Values from experiment

compound	heat capacity (measured) [J/(mol K)]
KCl (Fm-3m, 298.15 K)	51.3